The valence and conduction bands of Ta0.5Hf0.5N0.5O1.5 are separated by 2.27 eV.

LaMg0.6667Ta0.3333O3 is a wide-gap material whose band gap is 4.6 eV.